Take the band gap of CdF2 to be around 8.0 eV.

The valence and conduction bands of Cd4P2Cl3 are separated by around 2.21 eV.

For Cd0.89Mn0.11Te, the band gap is around 1.75 eV.

CdTe is a semiconductor whose band gap is 1.48 eV.

Ba2Cd2Cu2S5 is a semiconductor with a band gap of 2.21 eV.

It takes around 0.8 eV to lift an electron across the band gap of CdGa4Sb4Te.

The band gap is 3.15 eV in Li2CdGeS4, against 1.3 eV in CdCr2Se4.

CdGeP2 and CdGa2O4 have band gaps of 1.8 and 3.5 eV, respectively.